What is the gap of Y2Co17? It has none, as it is a metal.

CoCl2 possesses a gap of around 3.35 eV.

E_g(La2Co2Se2O3) = 1.4 eV.

Co3Sn2S2 has a gap of 0 eV. It is a metal.